Table 6. Band-gap energy of some solids
Material	$E_g$ (eV)
CdCr₂Se₄	1.3
Cs4HgSe4HO0.5	1.7
Cd₅Te₄Se	1.43
RbPbPSe₄	2.07
Hf₂Se₃S	1.35
Al0.66In1.34Se3	2.2
Tl₂Ge₂Se₅	2.0
Zn0.51Mn0.49Ga2Se4	2.38
BaFe1.79Se3	0.3
SnSe0.9Te0.1	0.76